Re₆Se₈Cl₂ has a wider bandgap (1.58 eV) than yttrium sesquichloride (1.14 eV).

What is the bandgap of Ba0.999Eu0.001ClI? It is 6.26 eV.

The valence and conduction bands of tungsten dichloride dioxide are separated by about 2.8 eV.

For Zn₂NCl, E_g = 3.21 eV.

It takes approximately 2.3 eV to lift an electron across the bandgap of KBa₂SnS₄Cl.